PbTe0.65Se0.35 (Eg = 0.3 eV) is a narrow-gap material.

It takes about 2.12 eV to lift an electron across the gap of PbHg3Ti4O12.

The valence and conduction bands of PbS0.5Se0.5 are separated by 0.33 eV.

The accepted value for the gap of Pb7Sb8S19 is 1.4 eV.